Cs2SnGeBr6's band gap is approximately 1.9 eV. Cs2SnS14 possesses a band gap of 2.44 eV.